Ge10Ir4Y5
Band gap: 0 eV

Ge2Y
Band gap: 0 eV

YOF
Band gap: 7.2 eV

RhY3
Band gap: 0 eV

YInO3
Band gap: 3.8 eV

Ba2YTaO6
Band gap: 4.6 eV

YGeAu
Band gap: 0 eV

Y2PdGe3
Band gap: 0 eV

Rh3Y
Band gap: 0 eV

YZnAsO
Band gap: 1.9 eV